Laboratory data

BaO2 (I4/mmm, powder, 5 K): Magnetization per formula unit at 5 K in a field of 5 T, with 22.8% of Ba replaced by K (not saturated: nearly linear in field, no long-range order) by measurement -> value 0.03 muB per formula unit
Fe3Se4 (C2/m, powder, 10 K): Net magnetic moment per Fe3Se4 formula unit in the ferrimagnetic state (spins parallel within each Fe plane, antiparallel between neighbouring planes), at 10 K in fields up to 5 T, where the magnetization is not quite saturated by measurement -> value 1.17 muB per formula unit
Cr2CoO4 (Fd-3m, powder, 30 K): Net magnetization per formula unit at 30 K in 5 T (ferrimagnetic, not fully saturated) of CoCr2O4 with 25% of the Co replaced by Mn, up from 0.21 muB undoped by measurement -> value 0.44 muB per formula unit
Sr2CrReO6 (Fm-3m, film, 200 K): Net in-plane magnetisation at 200 K and 3.5 T (largely but not fully saturated) under 0.78% compressive (001) biaxial strain; the nominally relaxed film has 0.79 by measurement -> value 0.76 muB per formula unit
Ba2FeMoO6 (Fm-3m, powder): Saturation moment per formula unit of rock-salt-ordered Ba2FeMoO6 with 5% Fe/Mo antisites (fraction of Fe on Mo sites and vice versa, by X-ray Rietveld refinement). This is the total moment of the partly disordered sample, not a change by measurement -> value 3.6 muB per formula unit
UCoGa (P-62m, 1.8 K): Spontaneous ferromagnetic moment along c at 1.8 K under 1 GPa of hydrostatic pressure (compression, not biaxial strain), down from 0.56 muB per formula unit at ambient pressure by measurement -> value 0.5 muB per formula unit
FeCo2Si (Fm-3m, film, 68 nm, (110) face, 300 K): Spin plus orbital moment (2 Co + Fe) at 300 K in the top few nm of a 68 nm Co2FeSi(110) film under an Al cap, against 5.22 muB per formula unit through the whole film; surface region and interior agree within the error by measurement -> value 5.11 muB per formula unit
Cr2CoO4 (Fd-3m, powder, 30 K): Net magnetization per formula unit at 30 K in 5 T (ferrimagnetic, not fully saturated) with all the Co of CoCr2O4 replaced by Mn (MnCr2O4), up from 0.21 muB in CoCr2O4 by measurement -> value 1.17 muB per formula unit